What is the band gap of C8H22N2O20? It is about 4.01 eV. The accepted value for the band gap of C18H14N2O2S2 is around 2.46 eV. BiGdO3 has a wider band gap (2.25 eV) than MgBi2O6 (1.8 eV).